Reported measurements

composition	value (lab-measured) [Å per wt% Mn]
Fe3C (Pnma, (Pnma setting): Change in the lattice constant a (Pnma setting, a about 5.08 Å) of cementite per wt% of Mn substituted for Fe, up to 4.85 wt% Mn; negative means contraction	-0.0020614